The band-gap energy is 2.45 eV for YH₃, 4.88 eV for KH₃(SeO₃)₂, 3.1 eV for Ba1.812H2.618Br, 15.0 eV for H₂, 0.81 eV for C₂₈H₂₀F₄N₆ and 3.7 eV for K₃GeS₃(OH)(H₂O).